composition, source, value [fraction of Cd sites]
"CdTe (F-43m): Solubility limit of Ni in Bridgman-grown CdTe, as the fraction x of Cd replaced in Cd1-xNixTe; NiTe precipitates form at higher Ni content", lab-measured, 0.005